| Compound | Eg (eV) |
|---|---|
| Sr3BiN | 0.89 |
| Ca6As1.01Sb0.99N2 | 1.5 |
| Cd2NF | 2.48 |
| NaSb3F10 | 5.0 |